Table 7. Forbidden gap of some solids
Material	$E_g$ (eV)
HoFe0.5Cr0.5O3	1.94
Li3PO4	8.0
SrGa2O4	4.7
Ba3Y4O9	5.59